FeTi has no bandgap: it is a metal. Ti₄Co₂O is a metallic conductor, and has no bandgap. Another example is Na₂La₂Ti₃O₁₀, with a bandgap of 3.5 eV. Bi₆Fe₂Ti₃O₁₈ is a semiconductor with a bandgap of approximately 2.5 eV. Gd₄Ti(SeO)₄ is characterized by a bandgap of about 0.38 eV. The bandgap of RbTiPO₅ (3.35 eV) is narrower than that of sodium hexatitanate (3.5 eV). For titanium monoboride, the bandgap is zero. What is the bandgap of OsTi? It has none, as it is a metal. B₂Ru₃Th is a metal (E_g = 0 eV).